According to lab measurements, SrSO4 (Pnma) has a formation enthalpy of -1452 kJ/mol.
In the laboratory, Nd5Ir3 (P4/ncc, give or take 0.028, by direct synthesis calorimetry) shows a formation enthalpy of -478 kJ/mol.
In the laboratory, UNi5 (F-43m, 295 K) shows a formation enthalpy of -237.2 kJ/mol.
In the laboratory, P4O6 (P21/m) shows a formation enthalpy of -1600 kJ/mol.
According to lab measurements, NiAl (Pm-3m) has a formation enthalpy of -120 kJ/mol.
According to lab measurements, AlN (P63mc, 298 K) has a formation enthalpy of -318 kJ/mol.
In the laboratory, Si3N4 (P63/m, powder, 298.15 K) shows a formation enthalpy of -828 kJ/mol.
According to lab measurements, PuAl4 (Imma) has a formation enthalpy of -180.8 kJ/mol.
In the laboratory, Li7Sn2 (Cmmm, powder) shows a formation enthalpy of -360.9 kJ/mol.
In the laboratory, YbClO (R-3m, powder) shows a formation enthalpy of -962.1 kJ/mol.
According to lab measurements, Li13Si4 (Pbam, powder, 298 K) has a formation enthalpy of -416.5 kJ/mol.
According to lab measurements, AuCd (Pm-3m) has a formation enthalpy of -37.8 kJ/mol.
According to lab measurements, TmPO4 (I41/amd, powder, 298.15 K) has a formation enthalpy of -1965 kJ/mol.
According to lab measurements, NiO (R-3m, powder, 298 K) has a formation enthalpy of -239.7 kJ/mol.
In the laboratory, Mn7SiO12 (I41/acd, powder, braunite, 298.15 K) shows a formation enthalpy of -4261 kJ/mol.
In the laboratory, Cu3Au (Pm-3m) shows a formation enthalpy of -28.45 kJ/mol.
According to lab measurements, Zn3As2 (I41/acd) has a formation enthalpy of -136.4 kJ/mol.
In the laboratory, Na2O2 (P-62m, 298 K) shows a formation enthalpy of -512.9 kJ/mol.
In the laboratory, Ni3P (I-4, 298 K) shows a formation enthalpy of -210 kJ/mol.
In the laboratory, C5H4O3 (P21/c, 298.15 K) shows a formation enthalpy of -502.4 kJ/mol.
According to lab measurements, CePO4 (P21/c, powder, 298 K) has a formation enthalpy of -1964 kJ/mol.
In the laboratory, CuSe2 (Pnnm, at 298 K, by calorimetry) shows a formation enthalpy of -43.1 kJ/mol.
According to lab measurements, HgS (P3121, 298 K) has a formation enthalpy of -58 kJ/mol.
In the laboratory, NiO (Fm-3m, 298 K) shows a formation enthalpy of -239.7 kJ/mol.